Band gap
- Li3TaO4: 4.65 eV
- LiNb0.94Ta0.06O3: 3.87 eV
- Sr5Ta4O15: 4.75 eV
- TaAgSe2O7: 3.55 eV
- TbTaO4: 4.0 eV
- SrBi2Ta2O9: 4.0 eV